SnTe(PbSe)₄ is known to have a band gap of around 0.14 eV. SnS1.4Se0.6 is characterized by a band gap of 1.65 eV. TlSe possesses a band gap of approximately 0.74 eV. The accepted value for the band gap of SnS1.6Se0.4 is 1.9 eV.